Measured properties

- Lu0.5Tb0.5VO4 (I41/amd, diffuse reflectance): band gap (measured) 3.0 eV
- NaYS2 (R-3m, band edge in photoluminescence excitation): band gap (measured) 4.01 eV